- K2SO4 (Pnma, at 589 nm, greatest principal value): refractive index (lab-measured) 1.497
- NaIO4 (I41/a, powder, at 589 nm, along c): refractive index (lab-measured) 1.743
- Al2O3 (R-3c, at 546 nm, in the basal plane, 293 K): refractive index (lab-measured) 1.7708
- Ba2Si3O8 (P21/c, powder, at 656 nm, greatest principal value): refractive index (lab-measured) 1.641
- TiNb2O7 (C2/m, at 589 nm): refractive index (lab-measured) 2.37
- LiNaSO4 (P31c, powder, at 589 nm, along c): refractive index (lab-measured) 1.495